UCu₅
Bandgap: 0 eV

URu₂Si₂
Bandgap: 0 eV

UPt₄Ir
Bandgap: 0 eV

UBe₁₃
Bandgap: 0 eV

U₃Sb₄Co₃
Bandgap: 0 eV

URu₄B₄
Bandgap: 0 eV